The conduction band of Rb3Ta2AsS11 lies 2.21 eV above its valence band. Barium yttrium tantalate exhibits a band gap of 4.6 eV.